| Crystal | Bandgap (eV) |
|---|---|
| Zn2NBr | 3.28 |
| Zn5CdSe6 | 2.43 |
| Zn0.76Ga0.24N0.24O0.76 | 2.83 |
| K2ZnTe2 | 3.0 |